For cesium antimony iodide, the bandgap is 2.04 eV.

What is the bandgap of Cs3Bi1.2Sb0.8Br9? It is 2.47 eV.

For Cs₄MnSb₂Cl₁₂, Eg = 2.98 eV.

CsZr0.5W1.5O6 is a wide-gap material. Its bandgap is 3.5 eV.

Another example is CsNbWO₆, with a bandgap of approximately 3.5 eV.

Take the bandgap of CsZn0.25W1.75O6 to be 3.5 eV.